Measured properties

| composition | Debye temperature [K], measured |
|---|---|
| ZrCoSb (F-43m, elastic) | 399 |
| La3TiSb5 (P63/mcm, calorimetric) | 223 |
| Pd17Se15 (Pm-3m, ceramic, cubic Pm-3m, calorimetric) | 233 |
| Sr2CuO3 (Immm, calorimetric) | 441 |
| BaNiS2 (P4/nmm, tetragonal layered, edge-sharing NiS5 pyramids, calorimetric) | 311 |
| Ag2HgI4 (I-4, elastic) | 82 |
| SrNiSi3 (I4mm, polycrystal, calorimetric) | 458 |
| SnAs (Fm-3m, calorimetric) | 235 |
| SrGa0.1Al0.9Ge (P6/mmm, calorimetric) | 265 |
| Mg3Sb1.99Te0.01 (P-3m1, calorimetric) | 230 |
| ZnSe (F-43m, elastic) | 273 |
| HfPd2In (Fm-3m, ceramic, Heusler, calorimetric) | 243 |
| La6ZnSb15 (Imm2, ceramic, orthorhombic La6MnSb15-type, calorimetric) | 214 |
| BaPd2As2 (I4/mmm, ThCr2Si2-type tetragonal, calorimetric) | 137 |
| Nb5Sn2Al (I4/mcm, ceramic, tetragonal W5Si3-type, calorimetric) | 340 |
| SrGaGe (P6/mmm, calorimetric) | 250 |